For Sr2NiWO6, Eg = 3.17 eV. The valence and conduction bands of Ag2BiO3 are separated by 1.25 eV. How wide is the gap in BaSnO3? It's 3.1 eV. The conduction band of K4Nb6O17 lies 3.3 eV above its valence band. Bi7O5F11 is characterized by a gap of 4.05 eV. Eg(GdMnO3) = 1.2 eV.